Table 1. Band gap of some solids
Material	$E_g$ (eV)
lutetium pyrosilicate (Lu2Si2O7)	7.15
iridium trisilicide (IrSi3)	0
scandium monosilicide (ScSi)	0
YIr2Si2	0
rhenium monosilicide	0
hafnium disilicide	0